Researchers measured FeSi (P213, at 1.7 K, by Mössbauer spectroscopy, on a single crystal, for Fe) and found that its quadrupole splitting is 0.74 mm/s.
When FeSb2O4 (P42/mbc, at 298 K, by Mössbauer spectroscopy, on a polycrystal, for Fe) is measured, the quadrupole splitting is 2.1 mm/s.